Experimental results

Si2Mo (I4/mmm, polycrystal): Solubility limit of Al substituting for Si in tetragonal (C11b) MoSi2 at 1400 °C, as a percentage of all atoms; beyond it, hexagonal C40 Mo(Si,Al)2 forms as a second phase | experimental | value 3.1 at.% Al
CoSi (P213, polycrystal, 1473 K): Solubility limit of Al replacing Si in B20 CoSi at 1473 K, as the Al content in at.% of all atoms (x of about 0.23 in CoSi1-xAlx) of the B20 phase coexisting with B2 Co(Al,Si) | experimental | value 11.42 at.% Al